Energy gap
- AgIn0.95Sn0.05O2: 2.05 eV
- InPd: 0 eV
- Bi₃In₅: 0 eV
- Cu0.2Ag0.8InTe2: 0.93 eV
- In0.75Tl0.25: 0 eV
- CeCoIn₅: 0 eV